$E_g$(CdEr₂S₄) = 1.8 eV.

Consider Cs₂CdGe₃Se₈, which has a band gap of 2.49 eV.

Cd₃Mg is a metallic conductor, and has no band gap.

The accepted value for the band gap of Ag₂CdSiS₄ is 2.56 eV.

It takes 2.58 eV to lift an electron across the band gap of CdGaInS₄.

The band gap in Rb₂Cd(SeO₃)₂ amounts to about 4.75 eV.